Values from experiment

compound, source, linear thermal expansion coefficient [10⁻⁶/K]
"Dy6UO12 (R-3, powder, along c, 298 to 1973 K)", lab-measured, 9.35
"MgGeO3 (R-3, powder, in the basal plane, 315 K)", lab-measured, 6.84
"LiGaTe2 (I-42d, powder, chalcopyrite, 303 to 563 K)", lab-measured, 9.8
"AlSi2HO6 (P-1, powder, along c, 298 K)", lab-measured, 12.5
"NiSO4(H2O) (C2/c, monoclinic kieserite type (alpha), 293 K)", lab-measured, 11.8
"KY(WO4)2 (C2/c, powder, along c, 298 to 773 K)", lab-measured, 17.8
"HgS (P3121, along c, 293 to 473 K)", lab-measured, 18.8
"Cr2AlC (P63/mmc, powder, along c, 298 to 1073 K)", lab-measured, 12.1
"Al2TiO5 (Cmcm, pseudobrookite, (Cmcm setting, along a, 295 to 873 K)", lab-measured, -1.4
"Mn0.6Zn0.4O (Fm-3m, 298 K)", lab-measured, 10.5
"NbB2 (P6/mmm, powder, along c, 300 K)", lab-measured, 8.5
"Ti3AlCN (P63/mmc, in the basal plane, 298 to 1073 K)", lab-measured, 6
"V2GeC (P63/mmc, polycrystal, 298 to 1473 K)", lab-measured, 9.4
"UCoAl (P-62m, along c, 300 K)", lab-measured, 6
"V2O3 (R-3c, in the basal plane, 295 K)", lab-measured, 20
"Ti3SiC2 (P63/mmc, polycrystal, along c, 298 to 1273 K)", lab-measured, 9.7